The bandgap in Bi2Mo0.94W0.06O6 amounts to 2.56 eV.

For SrGeO3 (Pm-3m), Eg = 2.7 eV.